Mo₂GaC has an energy gap of 0 eV. It is a metal. The energy gap of MnGa₄ is 0 eV, as it is metallic. Zn0.12Mn0.88Ga2Se4 has a 2.65 eV energy gap. Take the energy gap of Ba₂Mn₂Sb₂O to be 0.59 eV. Manganese(II) oxide possesses an energy gap of around 3.6 eV. Zn0.9Mn0.1Ga2Se4 is a semiconductor. Its energy gap is about 2.34 eV. Ca₃Mn₂O₇ is characterized by an energy gap of around 1.29 eV. For manganese gallium sulfide, $E_g$ = 3.47 eV. The conduction band of Mg0.375Mn0.625GeN2 lies about 2.7 eV above its valence band. DyMn₂O₅ is a semiconductor whose energy gap is 1.78 eV.